Reported measurements

As measured, As (R-3m) is found to have an elastic constant C13 of 64 GPa. KNO3 (Pnma, by ultrasonic pulse echo, on a single crystal) was studied experimentally, and its elastic constant C13 equals 11 GPa. Ca5P3O12F (P63/m, by ultrasound, on a single crystal) was studied experimentally, and its elastic constant C13 equals 63 GPa. As measured, Bi (R-3m, 295 K) is found to have an elastic constant C13 of 24 GPa. LiTaO3 (R3c, 296 K) was studied experimentally, and its elastic constant C13 equals 84 GPa. GaSe (P-6m2) was studied experimentally, and its elastic constant C13 equals 13 GPa. As measured, TeO2 (P41212) is found to have an elastic constant C13 of 22 GPa. CrSi2 (P6422) was studied experimentally, and its elastic constant C13 equals 83 GPa. LiNbO3 (R3c, 296 K) was studied experimentally, and its elastic constant C13 equals 68 GPa. As measured, AgGaSe2 (I-42d) is found to have an elastic constant C13 of 53 GPa. Hf (P63/mmc) was studied experimentally, and its elastic constant C13 equals 66 GPa. MnCO3 (R-3c) was studied experimentally, and its elastic constant C13 equals 76 GPa.